The valence and conduction bands of CaSiN2 (orthorhombic) are separated by 4.16 eV.

For Sr3.00N0.92O0.060Sb1.00, the bandgap is approximately 1.15 eV.